Forbidden gap
- IrMo₃: 0 eV
- Ir₅Th: 0 eV
- Bi₂Ir: 0 eV
- Y₂Ir₂O₇: 0.4 eV
- Ir₃Lu: 0 eV
- CaIrO₃: 0.34 eV